## CsCa0.98Tm0.02Cl3 (Pm-3m)
Measured results
unit cell: a = 5.404 Å

## Y3FeB7 (Cmcm)
Measured results
unit cell: a = 3.423 Å, b = 15.859 Å, c = 9.396 Å, 11.59 Å³ per atom